Cd₃In₂Te₆ is a semiconductor whose band gap is 1.16 eV.

CdGeAs₂ possesses a band gap of 0.53 eV.

How wide is the band gap in Cd₂NF? It's 2.48 eV.

For Cd₄SiS₆, the band gap is around 2.75 eV.